Cs3Bi0.96Sb1.04Br9 is a semiconductor with a band gap of about 2.47 eV. CsSn0.28Ge0.72Br3 has a 2.3 eV band gap. For Cs₂AgSbBr₆, $E_g$ = 1.64 eV. Cs₂BiAgBr₆ exhibits a band gap of approximately 2.19 eV. The valence and conduction bands of Cs₂MgGe₃Se₈ are separated by 2.04 eV. What is the band gap of Cs₂TiBr₂I₄? It is around 1.04 eV.